Some typical values of the band-gap energy are 5.4 eV for Tm₂O₃ and 2.07 eV for HoFeO₃.